{"formula": "Au (Fm-3m, polycrystal, 273 to 373 K): Volume at 100 °C divided by volume at 0 °C for pure gold, the unalloyed reference of a gold-silver series in which the ratio is 1.004916 at 50 at.% Ag and 1.005166 at 80 at.% Ag", "source": "lab-measured", "value [ratio V(100 °C)/V(0 °C)]": 1.0044}